GeSbBiTe4 is a narrow-gap material with an energy gap of approximately 0.2 eV.

Niobium digermanide (NbGe2) has no energy gap: it is a metal.

V5Ge3 has no energy gap: it is a metal.

For cadmium thiogermanate, $E_g$ = 2.52 eV.